| Material | Band gap (eV) |
|---|---|
| K2Ti4O9 | 3.54 |
| Na0.35K0.65AsSe2 | 2.01 |